The energy gap in TaIrSn amounts to approximately 2.4 eV. For ErIr4B4, the energy gap is zero. What is the energy gap of CdIn2Se4 (α)? It is about 1.51 eV. The energy gap of Ce2RhIn8 is 0 eV, as it is metallic.